The gap is 1.71 eV for SnS1.25Se0.75, 1.4 eV for AgBi(PSe3)2, 1.59 eV for KCeSe4 and 0.84 eV for mercury chromium selenide (HgCr2Se4).